Cu1.97Zn0.98Ge0.09Si0.93Se4 is a semiconductor. Its bandgap is 2.04 eV. Take the bandgap of Tl2Ge2Se5 to be around 2.0 eV. How wide is the bandgap in Cd4GeSe6? It's around 1.77 eV. BaCdGeSe4 ($E_g$ = 1.77 eV) is a semiconductor.